Take the band gap of AgInTe₂ to be approximately 0.96 eV. The band gap of AgIn₅Se₈ is 1.1 eV. In2Cu0.9AgTe4 (E_g = 0.89 eV) is a semiconductor. Another example is In₂Te₃, with a band gap of 1.0 eV. CdGaInS₄ and InBO₃ have band gaps of 2.58 and 5.3 eV, respectively. YPtIn has a band gap of 0 eV. It is a metal. In₄S₅'s band gap is about 0.9 eV. In₃GaAs₄ is known to have a band gap of approximately 0.57 eV. Another example is In(OH)₃, with a band gap of 5.15 eV.